Values from experiment

- GaAs (F-43m, film, 12 K): Linear coefficient of the indirect Gamma-X gap of AlxGa1-xAs in Al fraction x, in the fit Eg = 1.988 + 0.207x + 0.055x^2 eV to data for 0.38 < x < 0.81; positive means the gap widens as Al is added: value (measured) 0.207 eV per unit Al fraction x
- InP (F-43m, 300 K): Rise of the direct band gap of In1-xAlxP per unit Al fraction x at about 300 K, from a linear fit to cathodoluminescence peak energies for x from 0 to almost 0.5 (1.34 eV at x = 0; positive means the gap widens with Al): value (measured) 2.23 eV per unit Al fraction x